For Na6CdS4, $E_g$ = 2.92 eV. The conduction band of CuGaS2 lies approximately 2.43 eV above its valence band.